LaFeSiH is a metal, with no band gap. The band gap of LaRhSb is 0 eV, as it is metallic. LaAl2Ge2 is a metal, with no band gap. La2NiO4 possesses a band gap of 4.0 eV.